Band gap
- Ag₃AsS₃: 2.0 eV
- NaSnAs: 0.65 eV
- InAs: 0.36 eV
- ZnAs₂: 0.92 eV
- Fe₂As: 0 eV
- Ga0.5In0.5As: 0.72 eV
- Ga0.917In0.083As0.079Sb0.921: 0.62 eV
- ZnGeAs₂: 1.15 eV
- GaP0.2As0.8: 1.65 eV
- Ba₂AsSbSe₅: 1.43 eV